Experimental results

[experimental] LiInS2 (Pna21, orthorhombic wurtzite-type (beta-NaFeO2 type), 300 K): heat capacity = 92.92 J/(mol K)
[experimental] Li0.8Ag0.2InSe2 (Pna21, 295 K): heat capacity = 98.96 J/(mol K)
[experimental] TiO2 (P42/mnm, 298.15 K): heat capacity = 54.99 J/(mol K)
[experimental] C5H12O4 (I-4, 298.15 K): heat capacity = 190.4 J/(mol K)
[experimental] InSe (P63/mmc, 298.15 K): heat capacity = 49.42 J/(mol K)
[experimental] Cs3Na(MoO4)2 (P-3m1, powder, glaserite type, 298 K): heat capacity = 296.2 J/(mol K)
[experimental] ZnCr2O4 (Fd-3m, powder, 298.15 K): heat capacity = 128.6 J/(mol K)
[experimental] TiS2 (P-3m1, 298.15 K): heat capacity = 67.35 J/(mol K)
[experimental] ZnTe (F-43m, 300 K): heat capacity = 49.78 J/(mol K)
[experimental] La3Ga5SiO14 (P321, 300 K): heat capacity = 457.9 J/(mol K)
[experimental] CaAl2Si2O8 (P-1, 298.15 K): heat capacity = 211.4 J/(mol K)
[experimental] U(SiIr)2 (P4/nmm, 295 K): heat capacity = 120 J/(mol K)